Table 1. Band gap of some solids
Material	E_g (eV)
LaFe4P12	0
lithium zinc thiophosphate (LiZnPS4)	3.38
NaSnP	0.95
TlSbP2S6	2.34
SrCd2P2	1.29
manganese selenophosphate (MnPSe3)	2.27